Table 5. Gap of some solids
Material	E_g (eV)
InTe	0.22
InBO3	5.3